| Compound | Gap (eV) |
|---|---|
| MnCu2GeSe4 | 1.48 |
| Y6Ge2.5S14 | 1.71 |
| Cu2CdGeS3.2Se0.8 | 1.88 |
| CsBa2GeS4Cl | 3.33 |
| CeCu2Ge2 | 0 |
| Sr2CoGe2S6O | 2.77 |